For cesium antimonide (Cs₃Sb), the band gap is around 1.6 eV. What is the band gap of cerium antimonide? It has none, as it is a metal. The conduction band of BaGa₂Sb₂ lies about 0.35 eV above its valence band. For Cs3Sb0.96Bi1.04Cl9, Eg = 2.83 eV. LaAgSb₂ has a band gap of 0 eV. It is a metal. Take the band gap of antimony sulfide bromide to be about 2.22 eV.